Co3Si is a metal, with no band gap.

Consider Mg2Ge0.6Si0.4, which has a band gap of approximately 0.75 eV.

Mn4Si7 has a band gap of 0.6 eV.

The band gap of Sc5Si3 is 0 eV, as it is metallic.